The band gap is 2.15 eV for CaCe2S4, 2.5 eV for ZnYb2S4, 2.24 eV for Mn0.5Cd0.5S and 1.65 eV for Cu3HoS3.